CsPbBr1.8Cl1.2's gap is approximately 2.53 eV.

Consider ScBr3, which has a gap of about 3.5 eV.